## MgCr2O4 (Fd-3m, with its pressure derivative fixed at 4, by X-ray diffraction, on a single crystal)
Lab-measured results
bulk modulus: 189.6 GPa

## CsCaF3 (Pm-3m)
Lab-measured results
bulk modulus: 50.9 GPa

## Ca3(PO4)2 (R-3m, powder, 300 K)
Lab-measured results
bulk modulus: 100.2 GPa

## RuB2 (Pmmn)
Lab-measured results
bulk modulus: 281 GPa